Zn3Ta2O8 (C2/c) | measured | unit cell a = 9.53 Å, b = 8.39 Å, c = 8.9 Å